Mo8P5 has a band gap of 0 eV. It is a metal.

Mn2P is a metallic conductor, and has no band gap.

The band gap of LiCoPO4 is 4.6 eV.

How wide is the band gap in ScV0.5P0.5O4? It's approximately 3.46 eV.

W3P has a band gap of 0 eV. It is a metal.

Cs2InP2S7 (Eg = 3.24 eV) is a wide-gap material.

EuCo2P2 is a metal, with no band gap.

The band gap is 2.34 eV in TlSbP2S6, against 1.73 eV in Sn2P2Se6.

The accepted value for the band gap of LiFeP2O7 is approximately 2.58 eV.